The accepted value for the forbidden gap of InSb2Se4Br is around 1.35 eV. GaSe0.32Te0.68 is known to have a forbidden gap of about 1.77 eV. Another example is CuGa3Se5, with a forbidden gap of approximately 1.82 eV. Take the forbidden gap of Li2BaSnSe4 to be 2.18 eV. Another example is Cs2HgSe2, with a forbidden gap of 2.9 eV. PdSbSe is metallic, so its forbidden gap is 0 eV.